For Y3Pd, the bandgap is zero. CePd2Al has a bandgap of 0 eV. It is a metal.